Some typical values of the forbidden gap are 0.6 eV for Cr2Ge2Te6, 0.5 eV for GST, 1.75 eV for Cd0.89Mn0.11Te, 0 eV for AgTe4Au, 0.25 eV for ruthenium ditelluride (RuTe2) and 0.7 eV for samarium(III) telluride (Sm2Te3).